CoNi₂S₄ is a metal (E_g = 0 eV).

Cu₃GdS₃ has a bandgap of around 1.62 eV.

K₃Cu₃Th₂S₇ possesses a bandgap of 2.49 eV.

How wide is the bandgap in Cu₂Sn₃S₇? It's approximately 0.93 eV.